KAgPSe3 is a semiconductor with a band gap of 2.39 eV.

The valence and conduction bands of K2EuSiSe5 are separated by 2.0 eV.

E_g(K2Mg0.5Zn2.5Se4) = 3.06 eV.

K2Na2Sn3S8 has a 2.38 eV band gap.

Going from K2Sn2S8 to K3Ta3B2O12, the band gap rises from 2.16 eV to 4.0 eV.

E_g(KZn2BO3Cl2) = 6.39 eV.

Consider K2PdCl4, which has a band gap of 1.83 eV.

KHfCuS3 has a 1.7 eV band gap.

K2Cr3As3 has no band gap: it is a metal.